strontium yttrium tantalate (Sr₂YTaO₆)
Energy gap: 4.7 eV

Pt₂Y
Energy gap: 0 eV